Some typical values of the band gap are 2.6 eV for chromium vanadate (CrVO4) and 4.43 eV for barium molybdate.